The band gap is 3.6 eV for Mg0.457Mn0.543SiN2, 0 eV for UMn₂, 2.6 eV for Mn₃TeO₆ and 0.88 eV for Cu₂MnSnSe₄.